Table 9. Band gap of some solids
Material	Eg (eV)
BaHfN2	2.17
lithium magnesium nitride	3.3
NbN0.8	0
MnAs3H4S6N	2.08
CoC2(SN)2	3.2
Al5C3N	2.2
niobium subnitride	0
calcium magnesium nitride (CaMg2N2)	3.2
Zr3N4 (I-43d)	1.6
aluminum nitride	6.2